Band-gap energy
- magnesium diboride: 0 eV
- Rh7B3: 0 eV
- boron carbide (B4C): 2.09 eV
- Zn4B6O13: 5.8 eV